CoCrFeAl (Im-3m, disordered bcc, ferromagnetic, 300 K): K0', Vinet fit to hydrostatic decompression 0-43 GPa by measurement -> value 4.26 1
Ti (P63/mmc, polycrystal, 300 K): Ratio of the c-axis to the a-axis linear thermal expansion coefficient of omega-Ti (P6/mmm) at 300 K and ambient pressure (1 is isotropic); hcp alpha-Ti measured in the same way has 0.69 by measurement -> value 0.98 1
La5Ti5O17 (P21/c, powder, monoclinic layered perovskite-related, n=5 member of AnBnO3n+2, 295 K): B' at zero pressure from Murnaghan fit to measured P-V data by measurement -> value 4.3 1
SiO2 (P3121): Ambient-pressure mode Grueneisen parameter, -dln(frequency)/dln(volume), of the 128 cm-1 E Raman mode of alpha-quartz under hydrostatic compression at room temperature; positive means the mode stiffens on compression by measurement -> value 2.26 1
ZrO2 (P42/nmc, powder, 295 K): Pressure derivative of the bulk modulus, dB/dP at zero pressure (positive means stiffening under compression), of tetragonal zirconia with 3 mol% Y2O3 at room temperature, fitted together with B0 = 170 GPa by measurement -> value 6.4 1
FeSe (Cmme, powder, 50 K): Fractional coordinate z of Se (height above the Fe plane divided by c) at 0.028 GPa and 50 K, the near-ambient reference of a pressure series by measurement -> value 0.2659 1
BaClF (P4/nmm, 298 K): Pressure derivative of the bulk modulus, dB/dP, under hydrostatic compression up to 0.3 GPa; positive means that the crystal stiffens under pressure by measurement -> value 5.8 1
LiNbO3 (R3c, 295 K): Pressure derivative dB/dP of the bulk modulus of LiNbO3 at zero pressure (positive means stiffening under compression), from a Birch-Murnaghan fit to the cell volume under hydrostatic pressure of 0 to 13 GPa at room temperature (uncertainty 0.5) by measurement -> value 2.9 1
Be3Al2Si6O18 (P6/mcc, beryl, hexagonal): K' from earlier elasticity measurements by measurement -> value 3.9 1
Ca3Al2Si3O12 (Ia-3d, ceramic, cubic garnet, 300 K): adiabatic Ks' at zero pressure, 4th order finite strain fit by measurement -> value 4.41 1
CeO2 (Fm-3m, powder): Pressure derivative dK/dP of the isothermal bulk modulus of fluorite CeO2 at zero pressure (positive means stiffening under compression), from a Birch-Murnaghan fit up to 20 GPa with K0 = 220 GPa; uncertainty 0.4 by measurement -> value 4.4 1
CeIrIn5 (P4/mmm, powder, tetragonal HoCoGa5 type, 295 K): B0' from Murnaghan fit by measurement -> value 5.04 1